Zn3WN4 exhibits a band gap of approximately 4.0 eV.

WP2 is metallic, so its band gap is 0 eV.

WB is metallic, so its band gap is 0 eV.

The band gap of Rb0.25WO3 is 0 eV, as it is metallic.

Take the band gap of CsAl0.33W1.67O6 to be around 3.5 eV.

CsZr0.5W1.5O6's band gap is 3.5 eV.